Laboratory data

## CoSi (P213): Lower bound on the solid solubility of Ga replacing Si in CoSi: arc-melted CoSi1-xGax stays single-phase B20, with a lattice constant linear in x, up to the highest nominal content tried (x = 0.20), so the limit lies above this value
Measured results
value: 20 mol% Ga on the Si site